Forbidden gap
- FeGe₂: 0 eV
- LaAlGe: 0 eV
- GeP: 0.9 eV
- RbBiGeS₄: 2.23 eV